Li0.5Ag0.5GaSe2 has a 2.2 eV forbidden gap.

Lithium carbonate (Li2CO3) is an insulator. Its forbidden gap is approximately 7.5 eV.

BiLi has no forbidden gap: it is a metal.

LiNb0.55Ta0.45O3 exhibits a forbidden gap of 3.97 eV.

LiMgBi (E_g = 0.4 eV) is a narrow-gap material.

How wide is the forbidden gap in lithium ditungstate (Li2W2O7)? It's about 4.03 eV.